{"formula": "LaCuTeO (P4/nmm, powder, diffuse reflectance, 293 K)", "source": "experimental", "band gap [eV]": 2.3}
{"formula": "CuI (F-43m, film, 300 nm, Tauc plot of transmittance)", "source": "experimental", "band gap [eV]": 3.0}
{"formula": "ZnO0.77Te0.23 (P63mc, film, measured optical absorption spectrum fitted with a band anticrossing model)", "source": "experimental", "band gap [eV]": 1.8}
{"formula": "BaSr(MoO4)2 (I41/a, UV-visible absorption)", "source": "experimental", "band gap [eV]": 4.7}
{"formula": "Sr2IrO4 (I41/acd, K2NiF4-type layered perovskite, reflectance spectroscopy with Kramers-Kronig analysis, 10 K)", "source": "experimental", "band gap [eV]": 0.4}
{"formula": "CsCuZrS3 (Cmcm, diffuse reflectance)", "source": "experimental", "band gap [eV]": 1.4}
{"formula": "InCuSeS (I-42d, optical absorption edge)", "source": "experimental", "band gap [eV]": 1.2}
{"formula": "GdFeO3 (Pnma, powder, UV-vis absorption)", "source": "experimental", "band gap [eV]": 2.2}
{"formula": "Hf3Fe(CuS4)2 (Fd-3m, infrared absorption, 295 K)", "source": "experimental", "band gap [eV]": 0.2}
{"formula": "B6As (R-3m, photoluminescence, 294 K)", "source": "experimental", "band gap [eV]": 3.4}
{"formula": "BaCu2SnSSe3 (P3121, film)", "source": "experimental", "band gap [eV]": 1.6}
{"formula": "BiPO4 (P21/m, powder, diffuse reflectance)", "source": "experimental", "band gap [eV]": 4.5}
{"formula": "ZnO (P63mc, powder, photoluminescence, 10 K)", "source": "experimental", "band gap [eV]": 3.4}
{"formula": "In2Se3 (P61, at room temperature, by cathodoluminescence, on a polycrystalline film)", "source": "experimental", "band gap [eV]": 1.9}
{"formula": "BaSiN2 (Cmce, powder, diffuse reflectance)", "source": "experimental", "band gap [eV]": 4.1}
{"formula": "Sn0.18Ge0.82Se (Pnma, nanostructure, diffuse reflectance)", "source": "experimental", "band gap [eV]": 1.1}
{"formula": "Cu2CdGeS1.6Se2.4 (Pmn21, quantum-efficiency edge, 295 K)", "source": "experimental", "band gap [eV]": 1.6}
{"formula": "FeSb2 (Pnnm, marcasite, electrical resistivity)", "source": "experimental", "band gap [eV]": 0.031}
{"formula": "Cd(InTe2)2 (I-4, optical absorption)", "source": "experimental", "band gap [eV]": 1.3}
{"formula": "BaCeO3 (Pnma, optical absorption)", "source": "experimental", "band gap [eV]": 4.1}
{"formula": "PtS2 (P-3m1, powder, quoted from Hulliger)", "source": "experimental", "band gap [eV]": 0.7}
{"formula": "Ga2O3 (C2/m, polarised optical transmission at room temperature, along b)", "source": "experimental", "band gap [eV]": 4.8}
{"formula": "ZnTe (F-43m)", "source": "experimental", "band gap [eV]": 2.3}
{"formula": "Cu0.92Zn0.08I (F-43m, doped, gamma, cubic zinc blende, UV-Vis transmission)", "source": "experimental", "band gap [eV]": 3.0}